CuPbAsS3 has a band gap of 1.33 eV. Ba2PbO4 (E_g = 1.7 eV) is a semiconductor.